Values from experiment

In the laboratory, Sc(FeGe)6 (P6/mmm, on a polycrystal) shows a Néel temperature of 487 K.

In the laboratory, Cr2Si2Tb (I4/mmm, of the Cr moments, for Cr) shows a Néel temperature of 758 K.

In the laboratory, MoOPO4 (P4/n, by neutron diffraction, on a single crystal) shows a Néel temperature of 16 K.

In the laboratory, NdPdBi (F-43m, by magnetic susceptibility, on a polycrystal) shows a Néel temperature of 4 K.

According to lab measurements, DyBiPt (F-43m, by magnetic susceptibility, on a single crystal) has a Néel temperature of 3.5 K.

In the laboratory, FeAgO2 (R-3m, by neutron diffraction) shows a Néel temperature of 15 K.

According to lab measurements, CuCl2 (C2/m, by heat capacity and magnetic susceptibility, on a single crystal) has a Néel temperature of 24 K.

In the laboratory, UGaNi (P-62m, of the U moments, for U) shows a Néel temperature of 40 K.